| Crystal | Band gap (eV) |
|---|---|
| PbO2 | 1.7 |
| Cs4PbCl6 | 4.37 |
| RbPb2Cl5 | 4.83 |
| Pb2V3Se5O18 | 3.14 |
| RbPb2Cl2Br3 | 3.62 |
| Pb3O4 | 2.14 |
| PbTb2Te4 | 0.49 |
| Sb2PbO6 | 3.54 |
| Sr0.25Pb1.75GeSe4 | 1.45 |
| CsPbCO3F | 4.15 |